Pr2TeO6 possesses a band gap of 3.7 eV. Consider Ge(BiTe2)2, which has a band gap of 0.2 eV.